Some typical values of the bandgap are 2.22 eV for Cu1.93Zn0.98Si1.03Se4, 1.2 eV for Cu2Se, 2.08 eV for CuGaSSe, 3.5 eV for CuScO2, 0 eV for CuV2S4, 1.34 eV for LiCu3TiTe4, 1.04 eV for Cu2Te, 3.06 eV for Ti0.96Cu0.04O2, 0.78 eV for Cu2GeSe3 and 1.8 eV for LaGdCuO4.